Cu2CdGeS1.6Se2.4 has a wider band gap (1.61 eV) than HfSe₃ (1.02 eV).

Another example is AgAsSe₂, with a band gap of about 0.9 eV.

For Ba₂GdInSe₅, the band gap is around 2.24 eV.